Ba0.65Sr0.35TiO3 (P4mm, 295 K) by measurement -> unit cell a = 3.97 Å, c = 3.97 Å
TaSe2 (P63/mmc) by measurement -> unit cell a = 3.46 Å, c = 25.18 Å, 21.8 Å³ per atom
Ga2P3H11O13 (P21, 293 K) by measurement -> unit cell 10.0 Å³ per atom
C12H12Br2Cl2CuN2 (P-1, 111 K) by measurement -> unit cell 12.4 Å³ per atom
Na3SbSe4 (I-43m) by measurement -> unit cell a = 7.5 Å, 26.4 Å³ per atom
Mn2CoAl (F-43m, polycrystal) by measurement -> unit cell a = 5.8 Å
C12H16N2NiO8 (P-1, 123 K) by measurement -> unit cell 8.8 Å³ per atom
CaAg (Cmcm) by measurement -> unit cell a = 4.06 Å, b = 11.46 Å, c = 4.65 Å, 27.0 Å³ per atom
Al2NiO4 (Fd-3m, powder) by measurement -> unit cell a = 8.05 Å
Rb2Se5 (P212121) by measurement -> unit cell a = 6.91 Å, b = 7.13 Å, c = 18.3 Å, 32.2 Å³ per atom
Y4Al2O9 (P21/c, 293 K) by measurement -> unit cell 13.6 Å³ per atom
AlFeO3 (Pna21, powder, orthorhombic Pna2_1) by measurement -> unit cell a = 4.98 Å, b = 8.55 Å, c = 9.24 Å
CePO4 (P21/c) by measurement -> unit cell 12.4 Å³ per atom
CH6N4O4 (P21/c, 296 K) by measurement -> unit cell a = 3.7 Å, b = 13.88 Å
Li2PH6O6 (Ia-3, 85 K) by measurement -> unit cell a = 12.7 Å, 8.5 Å³ per atom
Nb3Sb (Pm-3n, powder) by measurement -> unit cell a = 5.26 Å
Co3Sn1.15In0.85S2 (R-3m) by measurement -> unit cell a = 5.32 Å, c = 13.43 Å
C7H2BrF4NO (P-1, 143 K) by measurement -> unit cell 12.1 Å³ per atom
Sr2OI2 (Ibam) by measurement -> unit cell c = 6.47 Å
FeSe (P4/nmm, 293 K) by measurement -> unit cell a = 3.78 Å, c = 5.51 Å, 19.7 Å³ per atom
Ca0.98Mn0.992Mg0.022Fe0.006C2O6 (R-3c) by measurement -> unit cell a = 4.87 Å, c = 16.35 Å
Ni0.5Fe0.5Al2O4 (Fd-3m) by measurement -> unit cell a = 8.07 Å
BiSCl0.975I0.025 (Pnma) by measurement -> unit cell a = 7.79 Å, b = 4 Å, c = 9.96 Å
Na3VS3O (Cmc21) by measurement -> unit cell a = 9.68 Å, b = 11.95 Å, c = 5.91 Å, 21.3 Å³ per atom
EuIn4 (C2/m) by measurement -> unit cell a = 11.93 Å, b = 5.1 Å, c = 9.87 Å
CaC6O5N2H4 (P21/c, 298 K) by measurement -> unit cell 11.0 Å³ per atom
LiZnVF6 (P42/mnm) by measurement -> unit cell c = 9.21 Å
K3TmV2O8 (P-3m1, 293 K) by measurement -> unit cell a = 5.88 Å, c = 7.61 Å, 16.3 Å³ per atom
MgCo2O4 (Fd-3m, powder) by measurement -> unit cell a = 8.11 Å
Ni3Sb4(OF)6 (I-43m) by measurement -> unit cell a = 8.08 Å
KCaP3O9 (P-6c2, 293 K) by measurement -> unit cell a = 6.81 Å, c = 10.38 Å, 14.9 Å³ per atom
TiVNb (Im-3m, bcc solid solution, 300 K) by measurement -> unit cell a = 3.22 Å